Laboratory data

When CsCl (Pm-3m, 298.15 K) is measured, the formation enthalpy is -443 kJ/mol.
When Al2SiO4F2 (Pnma, powder, topaz, 298.15 K) is measured, the formation enthalpy is -3080 kJ/mol.
When Al4C3 (R-3m, powder, 298.15 K) is measured, the formation enthalpy is -208 kJ/mol.
When Pr2O3 (P-3m1, powder, 298.15 K) is measured, the formation enthalpy is -1810 kJ/mol.
Researchers measured MoSi2 (I4/mmm, give or take 0.016, at 298 K, by combustion calorimetry) and found that its formation enthalpy is -137 kJ/mol.
Researchers measured CsPbI3 (Pnma) and found that its formation enthalpy is -539 kJ/mol.
When NaCl (Fm-3m, 298 K) is measured, the formation enthalpy is -411 kJ/mol.
Researchers measured KSb (P21/c, 298.15 K) and found that its formation enthalpy is -82 kJ/mol.